composition, source, Debye temperature [K]
"BaPtAs (P63/mmc, calorimetric)", experimental, 211